Measured properties

Fe (Im-3m, 1428 K): Elastic constant C12 of iron after the change from bcc to fcc (gamma), at 1428 K and ambient pressure; the value for the fcc phase itself, not a difference by measurement -> value 1.22 Mbar